The forbidden gap is 8.7 eV for Mg2SiO4, 3.8 eV for Rb2LiVO4, 0.62 eV for Ba3SiO and 3.0 eV for Lu0.5Tb0.5VO4.